| Material | Eg (eV) |
|---|---|
| Ti0.96Cu0.04O2 | 3.06 |
| Ti₅Si₃ | 0 |
| Ca2.5Sr0.5Ti2O7 | 3.9 |
| CeTi₂O₆ | 2.7 |
| TiS₃ | 1.07 |
| Cs₂TiAg₂S₄ | 2.44 |